For lithium bismuthate (LiBiO3), Eg = 1.63 eV. What is the band gap of CsBi2? It has none, as it is a metal. For Bi5O7I, the band gap is around 2.59 eV. Bi2Pb has no band gap: it is a metal.